Pb₂GeS₄'s bandgap is about 2.29 eV. ScPdGe has no bandgap: it is a metal. GeRh has a bandgap of 0 eV. It is a metal. Zn0.9Ge0.9Ga0.2N2 exhibits a bandgap of around 3.05 eV. Tl₂HgGeSe₄ (E_g = 1.28 eV) is a semiconductor. Ge0.825Sn0.175 is known to have a bandgap of approximately 0.38 eV.